Y6Si2.5S14
Band gap: 2.4 eV

YCo9Si4
Band gap: 0 eV